The band gap is 3.86 eV for Sr2Ni0.4Zn0.6TeO6, 0.38 eV for ScNiSb, 0.15 eV for HoNi0.92Sb and 1.5 eV for NiGa₂S₄.